| Compound | Band-gap energy (eV) |
|---|---|
| aluminum orthophosphate | 8.1 |
| Rh2O3 (I) | 1.4 |
| silver chromite | 1.68 |
| diterbium trioxide (Tb2O3) | 3.8 |
| Sr2MnGe2OS6 | 3.2 |
| strontium orthoplumbate (Sr2PbO4) | 1.75 |
| niobium dioxyfluoride | 3.2 |
| ErV2BiO8 | 2.63 |
| Pb3Nb2O8 | 2.72 |
| lutetium(III) phosphate | 8.27 |